Measured properties

composition & method & value [degrees per unit Se fraction] \\
\hline
ZnTe (F-43m, powder): Slope of the Se-Zn-Te bond angle with Se fraction x in zincblende ZnSexTe1-x over the whole composition range (uncertainty 1 degree); negative means the angle closes as Se replaces Te & experiment & -5 \\
ZnTe (F-43m, powder): Slope of the Se-Zn-Se bond angle with Se fraction x in zincblende ZnSexTe1-x (uncertainty 1 degree); negative means the angle closes as Se replaces Te & experiment & -7 \\